Laboratory data

Na2CrF4 (P21/c) | measured | unit cell 12.92 Å³ per atom
TbNiSb (F-43m) | measured | unit cell a = 6.327 Å, 21.11 Å³ per atom
DyInAu2 (Fm-3m) | measured | unit cell a = 6.885 Å
Fe3Se4 (C2/m, powder) | measured | unit cell b = 3.532 Å
Mn5C2 (C2/c, 298 K) | measured | unit cell 9.66 Å³ per atom
La(SiPt)2 (P4/nmm, polycrystal, 295 K) | measured | unit cell a = 4.291 Å, c = 9.836 Å
Al0.89B2 (P6/mmm, 300 K) | measured | unit cell a = 3.006 Å, c = 3.255 Å
UCo (I213) | measured | unit cell a = 6.356 Å, 16.05 Å³ per atom
FeBiO3 (R3c, 295 K) | measured | unit cell a = 5.58 Å, c = 13.872 Å, 12.47 Å³ per atom
Ag3Sn2Ge3P6 (I-43m) | measured | unit cell a = 10.43 Å, 20.26 Å³ per atom
HfTe4Cl6 (P-1) | measured | unit cell 30.88 Å³ per atom
NaNbS2 (P63/mmc) | measured | unit cell a = 3.366 Å, c = 14.52 Å, 17.81 Å³ per atom
PNF2 (P21/c) | measured | unit cell 15.58 Å³ per atom
CaMn7O12 (R-3) | measured | unit cell a = 10.441 Å, c = 6.343 Å, 9.98 Å³ per atom
Ce5B4C5 (Pna21) | measured | unit cell a = 24.426 Å, b = 8.464 Å, c = 8.501 Å, 15.69 Å³ per atom
Nb8Cu2O21 (C2/m, 223 K) | measured | unit cell a = 10.533 Å, b = 6.431 Å, c = 10.173 Å
Rb2HfF6 (P-3m1) | measured | unit cell a = 6.134 Å, c = 4.815 Å, 17.43 Å³ per atom
Er0.25Gd0.75VO4 (I41/amd, 298 K) | measured | unit cell a = 7.184 Å, c = 6.329 Å
BaZr0.8In0.2O2.9 (Pm-3m) | measured | unit cell a = 4.2 Å
La1.64Ca0.36Ga3O7.32 (P1, powder, interstitial-ordered melilite superstructure) | measured | unit cell a = 9.574 Å, b = 9.575 Å, c = 9.569 Å
Na2NiH6C4N4O3 (P-1, 100 K) | measured | unit cell 12.15 Å³ per atom
Cs4Zn2Sb2Se7 (P21/c, 279 K) | measured | unit cell 33.35 Å³ per atom
Th0.9U0.1Ti2O6 (C2/m, doped, brannerite (monoclinic)) | measured | unit cell a = 9.813 Å, b = 3.815 Å, c = 7.023 Å
SiH12C6NO4F (P21/c, 173 K) | measured | unit cell 9.34 Å³ per atom
HfSnPd2 (I4/mmm, powder) | measured | unit cell a = 4.615 Å, c = 6.335 Å
CsBa2Co2F9 (R-3m, 293 K) | measured | unit cell a = 5.931 Å, c = 21.318 Å
Hf3Si2 (P4/mbm) | measured | unit cell a = 6.988 Å, c = 3.675 Å
BaCuSF (P4/nmm) | measured | unit cell a = 4.123 Å, c = 9.033 Å
BaSrCaUO6 (P21/c, 298 K) | measured | unit cell a = 6.055 Å, b = 6.091 Å
Si (P63/mmc, 4-layer polytype) | measured | unit cell a = 3.837 Å, c = 12.586 Å
LiMn2O4 (Fd-3m) | measured | unit cell a = 8.238 Å, 9.98 Å³ per atom
Dy2Be2SiO7 (P-421m, powder, 295 K) | measured | unit cell a = 7.308 Å